{"formula": "CeSi2 (I41/amd): Curie temperature (ferromagnetic order) of CeSi1.2Ge0.8, CeSi2 with 40% of its Si replaced by Ge; with 10 to 25% replaced, no order was seen down to 4.2 K", "source": "measured", "value [K]": 8.1}
{"formula": "Y2Mn2O7 (Fd-3m, powder): Curie-Weiss temperature of paramagnetic Y2Mn2O7; a positive value means that the net exchange between Mn spins favours parallel alignment", "source": "measured", "value [K]": 52.2}